Take the band gap of KLaTiO4 to be 4.09 eV. For KV3O8, $E_g$ = 1.91 eV. K2Au2SnS4 is known to have a band gap of around 2.78 eV. K3Cu3Th2S7 possesses a band gap of 2.49 eV. K4Ce2Ta10O30 and K3WO3F3 have band gaps of 2.3 and 4.3 eV, respectively. The accepted value for the band gap of KI is 6.2 eV. Bi2K is metallic, so its band gap is 0 eV. Ir2Y is a metallic conductor, and has no band gap. What is the band gap of UPt4Ir? It has none, as it is a metal.